formula	Curie temperature (measured) [K]
Yb2Ti2O7 (Fd-3m, by heat capacity, on a powder)	0.265
La2MnNiO6 (P21/c, roughly, by SQUID magnetometry, on a single crystal)	288
NdGa (Cmcm, from magnetisation at 0.01 T)	42
CrNiAs (P-62m, from magnetisation, by Arrott plots, on a polycrystal)	171.9
FeS6Ta3 (P6322, from the magnetisation's temperature dependence, on a single crystal)	37
GdScSi (I4/mmm, from magnetisation measurements)	354
GePtYb (Pnma, on a single crystal)	5.4
GdScGe (I4/mmm)	349